Co3Th7 is a metal, with no forbidden gap.

AuTh2 has a forbidden gap of 0 eV. It is a metal.

ThRh3 has a forbidden gap of 0 eV. It is a metal.

Ba2ThCu2S5 has a 1.86 eV forbidden gap.

For Th3Al2, the forbidden gap is zero.

For K3Cu3Th2S7, the forbidden gap is about 2.49 eV.

KThCuS3 is characterized by a forbidden gap of 2.95 eV.

It takes around 3.79 eV to lift an electron across the forbidden gap of ThNCl.

ThP is metallic, so its forbidden gap is 0 eV.

Pb3Th is a metallic conductor, and has no forbidden gap.